| Material | Energy gap (eV) |
|---|---|
| Ga2Te3 | 1.1 |
| MnGa4 | 0 |
| Y2GdSbO7 | 2.44 |
| GdV2BiO8 | 2.6 |
| Gd | 0 |
| GdCrO3 | 3.21 |
| Gd2Ti2S2O5 | 1.88 |
| CaGdAlO4 | 4.5 |
| Gd2CCl2 | 0.39 |
| Gd2SeO2 | 3.6 |